What is the bandgap of Na0.2K0.8AsSe2? It is 2.07 eV.

What is the bandgap of potassium metavanadate? It is 3.1 eV.

Potassium trivanadate (KV3O8) is characterized by a bandgap of about 1.91 eV.

The conduction band of potassium iodate (KIO3) lies 4.02 eV above its valence band.

KSF exhibits a bandgap of 9.6 eV.

KCo2As2 has a bandgap of 0 eV. It is a metal.

It takes approximately 2.89 eV to lift an electron across the bandgap of Na0.3K0.7Ag2PS4.

It takes 2.25 eV to lift an electron across the bandgap of K6Sb12O18(SbS3)2.

Going from K2Cu2Sn2Se6 to potassium pentadecaphosphide, the bandgap rises from 1.04 eV to 1.8 eV.